Table 4. Forbidden gap of some solids
Material	Eg (eV)
disodium hexatitanate	3.5
NaScTe2	1.2
Na2ZnSe2	2.9
Cs2NaYI6	3.65